What is the bandgap of iron(II) pyroborate (Fe2B2O5)? It is 3.6 eV. The bandgap in YCuOSe amounts to 2.58 eV. For SrBiClO2, the bandgap is approximately 3.5 eV. Sr2V2Se3O13's bandgap is about 2.96 eV. E_g(Ca3Mn2O7) = 1.29 eV. With a bandgap of approximately 3.1 eV, barium metastannate (BaSnO3) is a wide-gap material. Eu2CuO4 is characterized by a bandgap of around 1.7 eV. The accepted value for the bandgap of ZnFe4CoO8 is 1.31 eV. For holmium orthovanadate (HoVO4), the bandgap is around 3.79 eV. Eu4O4Se3 is a semiconductor with a bandgap of 1.26 eV.